What is the forbidden gap of Rb₂Gd₄Cu₄S₉? It is around 1.94 eV. The forbidden gap in Cu0.88Ag0.1InTe2 amounts to 0.96 eV. CsCe₂CuSe₄ possesses a forbidden gap of 1.55 eV. Au₃Cu has no forbidden gap: it is a metal.